NdNiO3 is a narrow-gap material whose band gap is approximately 0.2 eV. For Sr0.97La0.03TiO3, $E_g$ = 3.12 eV. The valence and conduction bands of copper metaborate (CuB2O4) are separated by 4.0 eV. Zn3Ta2O8 exhibits a band gap of approximately 4.5 eV. For scandium sesquioxide, $E_g$ = 6.0 eV. Another example is indium oxide, with a band gap of 2.8 eV. How wide is the band gap in K3Ta3Si2O13? It's 4.1 eV. For rubidium molybdenyl iodate, $E_g$ = 3.1 eV. BaY2NiO5 has a wider band gap (2.3 eV) than lanthanum vanadite (LaVO3) (1.1 eV).